It takes around 3.2 eV to lift an electron across the band gap of BiOIO₃. What is the band gap of YbV₂BiO₈? It is 2.6 eV. CsBiC₄ is a metal, with no band gap. For Ti₄MnBi₂, the band gap is zero. What is the band gap of BiRh? It has none, as it is a metal. Take the band gap of Cs₃Bi₂I₆Br₃ to be approximately 2.05 eV. Take the band gap of LaBiFe₂O₆ to be about 2.17 eV. Bismuth(I) iodide is a narrow-gap material whose band gap is 0.14 eV. KBi₃S₅ exhibits a band gap of approximately 1.26 eV. RbBiS₂ has a 1.36 eV band gap.